Nb0.78Ta0.22CuO3 has a 1.97 eV band gap.

Ta0.5Hf0.5N0.5O1.5 exhibits a band gap of 2.27 eV.

TaBe12 is a metal (E_g = 0 eV).

With a band gap of around 4.36 eV, zinc tantalate (ZnTa2O6) is a wide-gap material.

The band gap of K7TaAs4 (1.8 eV) is narrower than that of RbTaGeS5 (1.92 eV).